Band gap
- NaBiMoWO8: 3.24 eV
- Na2SnO3: 4.2 eV
- NaSn2As2: 0 eV
- NaHfCuSe3: 1.3 eV